{"formula": "LaOF (R-3m, powder): Increase in volume per formula unit when rhombohedral R-3m LaOF turns on heating into the cubic fluorite-type form (cubic minus rhombohedral, at the transition; F-43m anion order not established). One value, +/- 0.04 A^3, was found to hold for all the ROF studied (R = Y, La, Nd, Sm-Er)", "source": "experimental", "value [A^3 per formula unit]": 0.37}